- EuNi2P4 (Fddd, powder): unit cell (measured) a = 5.185 Å, b = 9.483 Å, c = 18.989 Å
- CaMgPO4.2H0.2F0.8 (C2/c): unit cell (measured) a = 6.511 Å, b = 8.73 Å, c = 6.905 Å